Band gap
- Ag6PS5Cl: 2.01 eV
- calcium pyrophosphate (Ca2P2O7): 8.3 eV
- ScV0.4P0.6O4: 3.61 eV
- Pb3P2S8: 2.4 eV
- La(FeP)2: 0 eV
- trithorium tetraphosphide: 0.43 eV